Gap
- MnSe: 2.5 eV
- MnSb2S4: 1.0 eV
- ErMnO3: 1.6 eV
- Zn0.25Mn0.75Ga2Se4: 2.52 eV
- Cd0.89Mn0.11Te: 1.75 eV
- MnGa2Se4: 2.5 eV
- Co2MnGe: 0 eV
- BaMn2Sb2: 0.41 eV
- MnP4 (C2/c): 0.28 eV
- Ni3Mn: 0 eV